Copper(I) tetrabromoaluminate possesses a bandgap of around 4.39 eV.

RbZnAgS2 is characterized by a bandgap of 2.05 eV.

Take the bandgap of Ag2Mo3Te3O16 to be around 2.85 eV.

Ag4Ge is a metallic conductor, and has no bandgap.